compound & method & value [A] \\
\hline
Ba(AsPd)2 (P4/mmm, 295 K): Lattice constant c at room temperature of the I4/mmm (ThCr2Si2-type, two formula units per cell) polymorph of BaPd2As2, the alternative to the P4/mmm form; the value itself, not a difference & experiment & 10.322 \\
AlB2 (P6/mmm, powder, 16 K): Spacing along [0001] between a Mg plane and the neighbouring boron plane at 16 K in the AlB2/MgB2 superlattice with one Al plane alternating with one Mg plane (n = 1, ordered MgAlB4); the boron planes lie nearer Al than Mg & experiment & 1.737 \\
CoSi (P213): Nearest-neighbour Co-Si bond length at room temperature with 5% of the Si in CoSi replaced by Ge; absolute length, +/-0.01 A, against 2.33 A in pure CoSi & experiment & 2.34 \\
TiN (Fm-3m, film): (200) lattice plane spacing d200 (half the cubic lattice constant) of N-deficient TiN with 5.7 at.% B (of all atoms) on N sites; the spacing itself, up from 2.129 Å in B-free TiN0.87 & experiment & 2.148 \\
BaTiO3 (P63/mmc, 6-layer polytype, powder): Ti-Ti distance within the face-sharing Ti2O9 dimers of hexagonal BaTiO2.85, with oxygen vacancies on the face-sharing O(1) sites; the vacancies lengthen it from 2.690 A in stoichiometric hexagonal BaTiO3 & experiment & 2.7469 \\
Ti3GeC2 (P63/mmc, powder, 295 K): Lattice constant a under a quasi-hydrostatic pressure of 51.16 GPa at room temperature, down from 3.084 A at zero pressure & experiment & 2.904 \\
Mg3BN3 (P63/mmc, powder): Shortest Mg-N bond to the isolated nitride ion after the change from hexagonal P63/mmc to the high-pressure orthorhombic Pmmm phase; it lengthens from 2.040 A in P63/mmc as the ion's coordination rises from 5 to 6 & experiment & 2.056 \\
LaSi2Ru3 (P6/mmm): Lattice constant a of LaRu3Si2 as reported in the distorted-kagome P63/m structure (cell doubled along c relative to P6/mmm); the value itself, not a change & experiment & 5.676 \\